Band gap
- Sr₂InO₃CuSe: 1.88 eV
- Sr1.31Pb0.69GeSe4: 1.65 eV
- Sr₃Sc₂Ag₂Se₂O₅: 2.4 eV
- SrTmCuS₃: 2.57 eV